UCu2Sn is a metal, with no band gap.

UFe2Si2 is a metal, with no band gap.

What is the band gap of uranium dibismuthide? It has none, as it is a metal.

USnAu is a metallic conductor, and has no band gap.

The accepted value for the band gap of thulium sesquisulfide is about 2.43 eV.

SrTmCuS3 is a semiconductor whose band gap is 2.57 eV.